Q: What unit cell has been measured for CaNiGeH (P4/nmm)?
A: a = 3.999 Å, c = 7.76 Å, 15.52 Å³ per atom.

Task: give the experimental result for Na3AlSe3 (P21/c).
Answer: unit cell 25.46 Å³ per atom

Task: give the experimental result for C2H9O8N11 (C2/c, 150 K).
Answer: unit cell 9.28 Å³ per atom

Task: give the experimental result for In1.85Zn0.15Ge2O6.925 (C2/m).
Answer: unit cell a = 6.66 Å, b = 8.786 Å, c = 4.929 Å

Task: give the experimental result for YCo3 (R-3m).
Answer: unit cell a = 5.018 Å, c = 24.384 Å, 14.77 Å³ per atom

Q: What unit cell has been measured for C2H6O3N8 (P-1, 173 K)?
A: 9.79 Å³ per atom.

Q: What unit cell has been measured for Rb2UBr6 (P21/c, powder, monoclinic low-temperature phase, 4.2 K)?
A: a = 7.637 Å, b = 7.767 Å.

Q: What unit cell has been measured for C14H11S (P21/c, 293 K)?
A: 10.47 Å³ per atom.

Task: give the experimental result for Cs2CuCl4 (Pnma, orthorhombic, Pnma setting, 0.3 K).
Answer: unit cell a = 9.65 Å, b = 7.48 Å, c = 12.26 Å

Task: give the experimental result for Nd3Sb4Pt7 (C2/m).
Answer: unit cell 20.31 Å³ per atom

Task: give the experimental result for KBS4Cl4O12 (Cc).
Answer: unit cell 18.45 Å³ per atom

Task: give the experimental result for ThInAu2 (Fm-3m).
Answer: unit cell a = 7.07 Å, 22.09 Å³ per atom